Some typical values of the band-gap energy are 3.29 eV for Na2Ga2GeS6 and 0 eV for Ho(FeGe)2.